Band gap
- Cd₁₂Ge₁₇B₈O₅₈: 4.27 eV
- BaLa₂Ti₃O₁₀: 3.33 eV